CeRuSi is a metallic conductor, and has no band gap. What is the band gap of PrAu₂Si₂? It has none, as it is a metal. UAl₂Si₂ is metallic, so its band gap is 0 eV. Tantalum disilicide (TaSi₂) has a band gap of 0 eV. It is a metal. Ce₂Re₃Si₅ is a metal, with no band gap. SiSbTe₃ is known to have a band gap of 0.6 eV. CsYSiS₄ is characterized by a band gap of 3.8 eV. For Y₅Si₃, the band gap is zero. Zinc silicon diarsenide (ZnSiAs₂) is a semiconductor whose band gap is 1.7 eV. Another example is CuGa0.25In0.75Se2, with a band gap of 1.13 eV.